Table 2. Band gap of some solids
Material	Eg (eV)
Li0.031Ni0.969O	3.84
TiNi2Al	0
LaNi4Cu	0
NiGa2S4	1.5